Ag₂GeS₃ has a band gap of 1.98 eV. ZnGa₂GeN₄ has a band gap of around 3.02 eV. The band gap in SrGeOSe₂ amounts to about 3.16 eV. Cr₃Ge is a metallic conductor, and has no band gap. LaCrGe₃ has no band gap: it is a metal. Another example is Cu₂BaGeSe₄, with a band gap of around 1.88 eV. Rb₂Ag₂GeSe₄ has a 1.83 eV band gap. The accepted value for the band gap of Ti0.77Ge0.23O2 is about 3.03 eV. LaAl₂Ge₂ is metallic, so its band gap is 0 eV. Li0.9Zn0.1Ge1.9Ga0.1N3 (Eg = 3.72 eV) is a wide-gap material.